It takes about 1.4 eV to lift an electron across the band gap of TlS2.

How wide is the band gap in SnS0.3Se0.7? It's approximately 0.91 eV.

Hf2Se3S (Eg = 1.35 eV) is a semiconductor.

Li2CoSnS4 possesses a band gap of 2.42 eV.